The conduction band of copper selenophosphate (Cu₃PSe₄) lies 1.35 eV above its valence band. The band gap in Cu₂BaGeSe₄ amounts to around 1.88 eV. NaZrCuS₃ and C₁₆H₂₄Cl₄CuN₂ have band gaps of 1.4 and 2.53 eV, respectively.